| composition | ordered moment [μB], experimental |
|---|---|
| LiCrS2 (P-3m1, by neutron scattering, for Cr) | 2.3 |
| U2PN2 (P-3m1, for U, 4 K) | 1.7 |